ZnCd2Se3 possesses a bandgap of around 1.99 eV. What is the bandgap of tantalum triselenide? It has none, as it is a metal. The conduction band of Cu6GeWSe8 lies around 1.59 eV above its valence band. GaNb4Se8's bandgap is about 0.12 eV. Ga2Se1.2Te1.8 is a semiconductor whose bandgap is about 1.3 eV. Consider LaBiSSeO, which has a bandgap of 0.5 eV. The bandgap in Zn0.25Mn0.75Ga2Se4 amounts to 2.52 eV. What is the bandgap of PbBi2Se4? It is 0.32 eV. How wide is the bandgap in Ce4Se3O4? It's about 1.69 eV. For Cs2SnAs2Se9, Eg = 1.45 eV.